$E_g$(RuGe) = 0.15 eV.

Ru2UZn20 is a metallic conductor, and has no band gap.

RuW has no band gap: it is a metal.

RuS1.90 ($E_g$ = 1.25 eV) is a semiconductor.